Some typical values of the band gap are 1.88 eV for BaHf0.331Zr0.669S3, 0 eV for ZrAl3, 1.6 eV for Zr3N4 (I-43d) and 0 eV for ZrRhSi.